ScB2 has a bandgap of 0 eV. It is a metal.

Consider ZnSc2Se4, which has a bandgap of 1.35 eV.

ZnSc2S4 (E_g = 2.1 eV) is a semiconductor.

The bandgap is 6.0 eV in Y3Sc2Al3O12, against 4.2 eV in Ba2ScSbO6.

Sc3Rh is metallic, so its bandgap is 0 eV.

ScV0.4P0.6O4 is a wide-gap material. Its bandgap is approximately 3.61 eV.

CuScO2 is a wide-gap material with a bandgap of around 3.5 eV.

What is the bandgap of NiSc2? It has none, as it is a metal.

For ScGa3, the bandgap is zero.